Measured properties

Experiment gives Cd2.88In0.12As2 (I41/acd, doped, tetragonal, 300 K) a unit cell of a = 12.66 Å, c = 25.47 Å.

Experiments find that La2Ti2O7 (P21) has a unit cell of 12.6 Å³ per atom.

Experiment gives Nd2NCl3 (Pbcn) a unit cell of a = 13.38 Å, b = 6.85 Å, c = 6.18 Å.

Experiments find that CH4N2S (Pmc21, 123 K) has a unit cell of a = 8.52 Å.

Experiment gives Tl3VS4 (I-43m) a unit cell of a = 7.5 Å, 26.4 Å³ per atom.

Experiments find that Ce3Co11B4 (P6/mmm) has a unit cell of a = 5.04 Å, c = 9.93 Å, 12.2 Å³ per atom.

Experiment gives La2C2.931 (I-43d, 300 K) a unit cell of a = 8.81 Å.

Experiments find that VFeO4 (Cmcm) has a unit cell of a = 5.63 Å, b = 8.27 Å, c = 6.11 Å, 11.9 Å³ per atom.